Laboratory data

composition, source, unit cell
"CaO (Fm-3m, 298 K)", measured, "a = 4.813 Å, 13.94 Å³ per atom"
"Al0.64In0.36N (P63mc, film)", measured, a = 3.26 Å
"ZnP4H24C6N2O16 (P21/c, 293 K)", measured, 8.17 Å³ per atom
"PbVO3Cl (Pnma, 298 K)", measured, "a = 10.058 Å, b = 5.289 Å, c = 7.187 Å"
RbMgCO3F (P-62m), measured, "a = 9.016 Å, c = 3.94 Å"
CsGa7 (R-3m), measured, "a = 6.62 Å, c = 29.045 Å, 22.97 Å³ per atom"
ZrGa (I41/amd), measured, "a = 3.865 Å, c = 20.56 Å, 19.20 Å³ per atom"
YbZn2P2 (P-3m1), measured, "a = 4.035 Å, c = 6.744 Å, 19.02 Å³ per atom"
"LuBi (Fm-3m, polycrystal)", measured, a = 6.14 Å
ErAl9Ni3 (R32), measured, "a = 7.272 Å, c = 27.346 Å, 16.05 Å³ per atom"
"YH2 (Fm-3m, film)", measured, a = 5.206 Å
"C (Fd-3m, 293 K)", measured, "a = 3.567 Å, 5.67 Å³ per atom"